| Compound | Bandgap (eV) |
|---|---|
| yttrium nickel manganite | 1.68 |
| Yb(MnSb)2 | 0.4 |
| ytterbium ferrite | 2.1 |
| YbInCu4 | 0 |